NiPtSi is a metal ($E_g$ = 0 eV). With a gap of around 1.36 eV, (NH4)2PtI6 is a semiconductor. Nb3Pt is a metallic conductor, and has no gap. For ScPt2, the gap is zero. PuPt2 is a metal, with no gap. What is the gap of PtTa? It has none, as it is a metal.